Energy gap
- CsZnDyTe3: 2.12 eV
- Cs3ZnI5: 4.33 eV
- Zn0.07Cd0.93S: 2.5 eV
- ZnSe0.91Te0.09: 2.42 eV